The bandgap is 0 eV for UPdSn, 1.92 eV for SnS1.74Se0.26, 1.43 eV for Cs2SnI3Br3, 2.16 eV for Rb2Sn2S8, 0 eV for Ni3Sn, 1.4 eV for Cu2Sn0.5Si0.5S3, 1.98 eV for Ga2GeSnSe6, 0.93 eV for SnSe0.87S0.1I0.03, 0.17 eV for Cu2HgSnSe4 and 2.24 eV for Sr2SnSe3F2.